Eg(TiO2 (rutile)) = 3.0 eV.

Zr0.8Ti0.2S3's bandgap is about 1.65 eV.

TiSi has a bandgap of 0 eV. It is a metal.

With a bandgap of about 2.59 eV, Ti0.875V0.125O2 is a semiconductor.

TiGe2 is a metal (Eg = 0 eV).

Bi3TiNbO9 is characterized by a bandgap of about 3.1 eV.